Reported measurements

According to lab measurements, Cu2SiS3 (Cc, powder) has a unit cell of a = 6.33 Å, b = 11.23 Å, c = 6.27 Å.
In the laboratory, PuPt3 (Pm-3m) shows a unit cell of a = 4.11 Å.
In the laboratory, C6H4BrNO (P21, 100 K) shows a unit cell of a = 6.44 Å, b = 3.84 Å, c = 12.88 Å.
According to lab measurements, NdTaO4 (P2/c) has a unit cell of a = 5.24 Å, b = 5.6 Å, c = 5.43 Å.
According to lab measurements, Ti5.04Si2.68Al0.28 (P63/mcm) has a unit cell of a = 7.48 Å, c = 5.16 Å.
In the laboratory, ScInPtAu (Fm-3m) shows a unit cell of a = 6.6 Å.
According to lab measurements, VS2 (P-3m1, nanostructure) has a unit cell of c = 5.81 Å.
In the laboratory, ThTl3F7 (P21/m, 293 K) shows a unit cell of 17.9 Å³ per atom.
According to lab measurements, CaFe2As1.95P0.05 (I4/mmm) has a unit cell of a = 3.9 Å, c = 11.75 Å.
According to lab measurements, Sn0.96Sb0.04O2 (P42/mnm, doped, cassiterite (rutile)) has a unit cell of a = 4.75 Å, c = 3.19 Å.
In the laboratory, TiBe2 (Fd-3m) shows a unit cell of a = 6.45 Å.
In the laboratory, Dy3CoGe2 (Pnma, polycrystal) shows a unit cell of a = 11.43 Å, b = 4.15 Å, c = 11.04 Å.
In the laboratory, TbMnO3 (Pnma, orthorhombic perovskite, Pbnm setting) shows a unit cell of a = 5.29 Å, b = 5.84 Å, c = 7.4 Å.
According to lab measurements, H11C5NO (P21/c, 150 K) has a unit cell of 8.5 Å³ per atom.
According to lab measurements, NbGaCo2 (Fm-3m) has a unit cell of a = 5.95 Å, 13.2 Å³ per atom.
In the laboratory, H8C3NO3 (P21, 293 K) shows a unit cell of 8.3 Å³ per atom.